| Crystal | E_g (eV) |
|---|---|
| Tl₂GeS₃ | 2.3 |
| Cs₂Ga₂S₅ | 2.91 |
| In8S2.82Te12.18 | 1.12 |
| RhAsS | 1.2 |
| Na₂SrGeS₄ | 3.8 |
| Cr₂S₃ | 0.9 |
| KCu₃S₂ | 1.46 |
| Tl₃SbS₃ | 1.8 |
| RbCuZrS₃ | 1.44 |
| NaSn0.5Fe0.5S2 | 1.5 |